Reported measurements

- TePb (Fm-3m): Solid solubility limit of Ti in PbTe, found in Pb1-xTixTe alloys with x up to 3%; with more Ti than this, TiTe2 precipitates (temperature not given): value (measured) 0.5 at.% Ti